LaHfO2N is a wide-gap material. Its band gap is 3.35 eV. MnSiN2 is a wide-gap material whose band gap is about 3.5 eV. Going from Cu(NCS)2 to BaNbO2N, the band gap rises from 1.3 eV to 1.7 eV.